Gd2Cl3 exhibits a band gap of 0.85 eV.

Take the band gap of Ba2GdSbO6 to be about 4.46 eV.

Cu3GdS3 exhibits a band gap of around 1.62 eV.

The conduction band of Gd4GaSbS9 lies 2.41 eV above its valence band.

Gd is metallic, so its band gap is 0 eV.

PbGd2Te4 has a 0.46 eV band gap.

How wide is the band gap in Ga0.938In0.062As0.059Sb0.941? It's 0.64 eV.

Zn0.9Mn0.1Ga2Se4 exhibits a band gap of 2.34 eV.

Ga is a metallic conductor, and has no band gap.

The band gap of ZnGaTe2 is around 1.2 eV.